Ba1.9Eu0.1MgSi2O7
Forbidden gap: 6.89 eV

NiOOH
Forbidden gap: 1.75 eV

HgO
Forbidden gap: 2.2 eV

ZnCaOS
Forbidden gap: 3.7 eV

Ca2Os2O7
Forbidden gap: 0.24 eV

CaBi2Nb2O9
Forbidden gap: 3.46 eV

Lu0.5Tb0.5VO4
Forbidden gap: 3.0 eV

Bi2Ti4O11
Forbidden gap: 3.24 eV

YTaO4
Forbidden gap: 5.1 eV

LaMnPO
Forbidden gap: 1.0 eV